Reported measurements

Researchers measured RbOs2O6 (Fd-3m, beta-pyrochlore) and found that its unit cell is a = 10.12 Å. When Nd2Ge5Rh3 (C2/c) is measured, the unit cell is 18.1 Å³ per atom.